Some typical values of the forbidden gap are 1.23 eV for KBiS2 (alloy) and 2.1 eV for Tl4GeS4.